According to lab measurements, PrFeNi4 (P6/mmm, 4.2 K) has a saturation moment per atom of 1.167 μB.

According to lab measurements, MnNi1.75Sb (Fm-3m, 5 K) has a saturation moment per atom of 1.05 μB.

According to lab measurements, MnCoGe (Pnma, polycrystal, 2 K) has a saturation moment per atom of 1.29 μB.

In the laboratory, GdNiO3 (Pnma, powder, 2 K) shows a saturation moment per atom of 1.5 μB.

According to lab measurements, Co1.8MnGa1.2 (F-43m, 5 K) has a saturation moment per atom of 0.7425 μB.

According to lab measurements, MnAs0.968 (P63/mmc, 5 K) has a saturation moment per atom of 1.829 μB.

According to lab measurements, Ba2FeSi2O7 (P-421m, tetragonal melilite, 0.6 K) has a saturation moment per atom of 0.3217 μB.

In the laboratory, Fe0.25Co0.25Ni0.25Pt0.25 (Fm-3m, 50 K) shows a saturation moment per atom of 1.464 μB.

According to lab measurements, Fe5PB2 (I4/mcm, ceramic, tetragonal Cr5B3 type, 5 K) has a saturation moment per atom of 1 μB.

In the laboratory, CuSeO3 (Pnma, powder) shows a saturation moment per atom of 0.16 μB.

In the laboratory, DyMn5CrSn6 (P6/mmm, 4.2 K) shows a saturation moment per atom of 0.1077 μB.

According to lab measurements, YTiCo11 (I4/mmm) has a saturation moment per atom of 1.208 μB.

In the laboratory, SrFe0.5Co0.5O3 (Pm-3m) shows a saturation moment per atom of 0.604 μB.

In the laboratory, Mn2Ga5 (P4/mbm) shows a saturation moment per atom of 0.3871 μB.

In the laboratory, NiCo2O4 (Fd-3m, 50 nm, 2 K) shows a saturation moment per atom of 0.2857 μB.

In the laboratory, Co0.2Mn0.8B (Pnma) shows a saturation moment per atom of 0.6256 μB.

In the laboratory, CoV2O6 (C2/m, powder, 2 K) shows a saturation moment per atom of 0.5 μB.

According to lab measurements, NdFe10V2 (I4/mmm, 4.2 K) has a saturation moment per atom of 1.423 μB.

According to lab measurements, Sc0.4Nb0.6Fe2 (P63/mmc, 4 K) has a saturation moment per atom of 0.05333 μB.

In the laboratory, EuCu2As2 (I4/mmm, ThCr2Si2-type body-centred tetragonal) shows a saturation moment per atom of 1.352 μB.

In the laboratory, SmMnSi2 (Cmcm, powder, 4.2 K) shows a saturation moment per atom of 0.475 μB.

According to lab measurements, SmCd (Pm-3m, polycrystal, 77 K) has a saturation moment per atom of 0.025 μB.

According to lab measurements, GdInNi4 (F-43m, powder, 2 K) has a saturation moment per atom of 1.15 μB.

According to lab measurements, Co2VGa (Fm-3m) has a saturation moment per atom of 0.48 μB.